CsHgYSe3's forbidden gap is 2.54 eV. How wide is the forbidden gap in SnSe0.7Te0.3? It's approximately 0.64 eV. With a forbidden gap of about 1.98 eV, Ga0.2In1.8Se3 is a semiconductor. It takes 1.56 eV to lift an electron across the forbidden gap of PrLuSe3. MnCu2GeSe4's forbidden gap is 1.48 eV. How wide is the forbidden gap in NaK3Sn3Se8? It's 2.2 eV.